Consider TmV2BiO8, which has a band gap of approximately 2.61 eV. The band gap of CaRuO3 is 0 eV, as it is metallic. The valence and conduction bands of Ba2ZrTiO6 are separated by approximately 3.3 eV. The band gap in VMoO5 amounts to about 1.6 eV. Cu6Ge6O24H12 is a wide-gap material with a band gap of 3.76 eV. Take the band gap of NbO2F to be about 3.2 eV. With a band gap of about 4.0 eV, SrBi2Ta2O9 is a wide-gap material. Ba2Mn2Sb2O is a semiconductor. Its band gap is 0.59 eV. For Bi2BrIO2, Eg = 1.86 eV. Na2W4O13 exhibits a band gap of about 3.1 eV.